Take the band gap of Hg5In2Te8 to be about 0.7 eV.

How wide is the band gap in NaInSnS4? It's 2.4 eV.

It takes around 0.64 eV to lift an electron across the band gap of hexaindium heptasulfide (In6S7).

Ga0.2In0.8Sb is a narrow-gap material whose band gap is around 0.23 eV.